Ir3Th is metallic, so its bandgap is 0 eV.

Thorium nitride chloride is characterized by a bandgap of 3.79 eV.

The bandgap of Os3Th7 is 0 eV, as it is metallic.

The bandgap in trithorium tetraphosphide (Th3P4) amounts to 0.43 eV.

Ir3Th7 has no bandgap: it is a metal.

The bandgap of IrSi3Th is 0 eV, as it is metallic.

Thorium disilicide (ThSi2) is metallic, so its bandgap is 0 eV.

ThB is a metal ($E_g$ = 0 eV).

B6Th is metallic, so its bandgap is 0 eV.

The bandgap of ThPd2B2C is 0 eV, as it is metallic.